The bandgap of Ti2CuS4 is 0 eV, as it is metallic.

The valence and conduction bands of calcium bismuth titanate are separated by 3.36 eV.

Consider Ti0.95Sb0.05O2, which has a bandgap of 3.1 eV.

Ti0.625Mo0.375 has no bandgap: it is a metal.